| formula | value [deg], experimental |
|---|---|
| Ca1.5Sr0.5RuO4 (I41/acd, surface, (001) face, layered perovskite, tetragonal, rotated octahedra, 300 K): rotation angle of surface RuO6 octahedra about the surface normal | 12 |